CaMgZnN2 has a band gap of around 2.45 eV. Take the band gap of CaSiN2 (orthorhombic) to be 4.16 eV. Calcium disilicide is a metal, with no band gap. Calcium monoselenide is a wide-gap material whose band gap is approximately 3.85 eV. CaPtSi3 has no band gap: it is a metal. The band gap of calcium pyroniobate (Ca2Nb2O7) is approximately 4.3 eV. Calcium plumbate has a band gap of 2.94 eV. Ca0.95Mn0.05MoO4 is a wide-gap material whose band gap is approximately 3.76 eV. Ca3Fe2Cl2O5 has a band gap of 2.08 eV. The band gap of calcium magnesium silicide is 0.26 eV.